## SnS (Pnma, film): Approximate Ca content, Ca/(Sn+Ca), at which orthorhombic SnS starts to convert to a cubic phase as Ca replaces Sn, in as-deposited atomic-layer-deposited films (conversion is complete at about 33% Ca)
Experimental results
value: 17 % Ca of cations (Sn + Ca)